Rb1.54Cu0.77Ti7.23O16 exhibits a band gap of approximately 2.35 eV.

Yttrium(III) phosphate (Eg = 8.1 eV) is an insulator.